Band-gap energy
- BaZnBi₂: 0 eV
- BaCu₁₃: 0 eV
- Ba1.764H2.529I: 3.1 eV
- Ba₃(VO₄)₂: 3.8 eV